Laboratory data

composition & method & unit cell \\
\hline
Al2PbO4 (Ama2) & experiment & a = 8.46 Å, b = 9.23 Å, c = 5.07 Å, 14.1 Å³ per atom \\
Fe0.53Co0.47 (Im-3m) & experiment & a = 2.85 Å \\
RbFeSe2 (C2/c, powder, 295 K) & experiment & a = 7.48 Å, b = 12.1 Å, c = 5.67 Å \\
C10H4F3NO2S (P21/c, 120 K) & experiment & b = 22.06 Å \\
Ca2MnRuO6 (Pnma, 295 K) & experiment & a = 5.43 Å, b = 7.6 Å, c = 5.35 Å \\
BaO2 (I4/mmm) & experiment & a = 3.81 Å, c = 6.82 Å, 16.5 Å³ per atom \\
Na2MgPb (P63/mmc, 293 K) & experiment & a = 5.11 Å \\
Ca5P3O12F (P63/m) & experiment & a = 9.37 Å, c = 6.88 Å \\